formula	value (experimental) [J per mol of N atoms]
Mo (Im-3m): Enthalpy of solution of dilute interstitial N in solid bcc Mo, for 1/2 N2(gas) = N(in Mo), positive meaning endothermic; the constant term of the standard Gibbs energy 78,500 + 27.367 T fitted to solubilities at 2173-2473 K	78500